What is the band gap of Sc6NiTe2? It has none, as it is a metal.

The band gap in rubidium telluride (Rb2Te) amounts to 3.3 eV.

The band gap of lanthanum tritelluride is 0 eV, as it is metallic.

With a band gap of 0.6 eV, Cr2Ge2Te6 is a semiconductor.

Molybdenum(IV) telluride (MoTe2) possesses a band gap of around 1.0 eV.

The band gap in KMnCuTe2 amounts to 0.95 eV.